Band gap
- PtNb: 0 eV
- platinous sulfide: 0.64 eV
- SrPtAs: 0 eV
- platinum diarsenide (PtAs2): 0.5 eV
- UPt: 0 eV
- Ba2Pt9B6: 0 eV
- U2Pt2In: 0 eV
- GePtYb: 0 eV
- Nb2Pt: 0 eV
- PuRh3: 0 eV